With a gap of 2.03 eV, Hg2TeBr3 is a semiconductor.

The valence and conduction bands of PbTe0.65Se0.35 are separated by 0.3 eV.

CsZnHoTe3 (Eg = 2.12 eV) is a semiconductor.

Cd0.2995Hg0.7005Te exhibits a gap of 0.23 eV.